Experimental results

- BaV2Ni2O8 (R-3, by neutron diffraction, on a powder): direction of the moments (experimental) in the basal plane
- CsNiF3 (P63/mmc, at a low temperature, by neutron diffraction): direction of the moments (experimental) along a
- EuAl2Ga2 (I4/mmm, in a cycloid, at 1.5 K, by neutron diffraction, on a powder): direction of the moments (experimental) in the basal plane
- TmFeO3 (Pnma, of the Fe moments, at 20 K, by neutron diffraction, on a single crystal, for Fe): direction of the moments (experimental) along the 7.6 Å axis